compound & method & superconducting temperature [K] \\
\hline
La(GePt)2 (P21/c, by ac susceptibility, on a powder) & experiment & 0.41 \\
Tl2Mo6Se6 (P63/m, with about 6% of the Tl missing, by AC susceptibility, on single crystals and polycrystals) & experiment & 4.2 \\
Ag5Pb2O6 (P-31m) & experiment & 0.0524 \\
CaPd2As2 (I4/mmm, by heat capacity, on a single crystal) & experiment & 1.27 \\
Ti5Re24 (I-43m, on a polycrystal) & experiment & 5.8 \\
K(NiS)2 (I4/mmm, from the heat capacity, on a polycrystal) & experiment & 0.46 \\
TaRuSi (Ima2, by magnetic susceptibility, on a polycrystal) & experiment & 3.91 \\
ThN (Fm-3m) & experiment & 3.2 \\
B4Rh4Sm (P42/nmc) & experiment & 2.51 \\
CoBi3 (Pnma, by resistivity and heat capacity) & experiment & 0.48 \\
ScOs2 (P63/mmc, from the heat capacity's jump, on a polycrystal) & experiment & 5.36 \\
Ti3Sb (Pm-3n) & experiment & 5.8 \\
LaAl2 (Fd-3m, from the heat capacity, on a polycrystal) & experiment & 3.29 \\
Ti3Pt (Pm-3n) & experiment & 0.58 \\
SrSi3Au (I4mm, by magnetisation and transport measurements, on a polycrystal) & experiment & 1.54 \\
W5Si3 (I4/mcm) & experiment & 2.7 \\